| Compound | Band-gap energy (eV) |
|---|---|
| AlSnBO4 | 3.73 |
| La3Ir4Sn13 | 0 |
| CeSn3 | 0 |
| Cs6Sn2Se4(PSe5)2 | 2.09 |